Table 4. Band gap of some solids
Material	Eg (eV)
Ge(BiTe₂)₂	0.2
Bi2Te1.584S1.416	0.2
FeSb₂Te	0.27
Nb₃Te	0